| Compound | Bandgap (eV) |
|---|---|
| LaNi12B6 | 0 |
| La2CaB10O19 | 8.3 |
| LaBiSSeO | 0.5 |
| LaS0.513Se0.487F | 2.35 |